With a gap of about 2.36 eV, Ca₂Sb₂O₂S₃ is a semiconductor.

For ErV₂BiO₈, Eg = 2.63 eV.

The gap of dicalcium stannate (Ca₂SnO₄) is 5.05 eV.

Gd₃WO₆Cl₃ possesses a gap of 3.65 eV.

The conduction band of CuRhO₂ lies approximately 1.9 eV above its valence band.

The accepted value for the gap of Ga1.4In0.6O3 is 3.98 eV.